Table 8. Bandgap of some solids
Material	$E_g$ (eV)
Hg2Nb2O7	1.8
Cu(OH)Cl	2.4
Ba2GdSbO6	4.46
Mn2O3	0.45
Sr2GaSbO6	3.83
Gd2Sn2O7	4.9